With an energy gap of 4.88 eV, Li₂Cd₃(SeO₃)₄ is a wide-gap material.

Li₃PO₄ is an insulator. Its energy gap is about 8.0 eV.

Going from Li₂PbGeS₄ to LiInS₂, the energy gap rises from 2.41 eV to 3.57 eV.

The valence and conduction bands of Li₃AlP₂ are separated by 2.75 eV.

The energy gap in La₃Sb₄Au₃ amounts to 0.15 eV.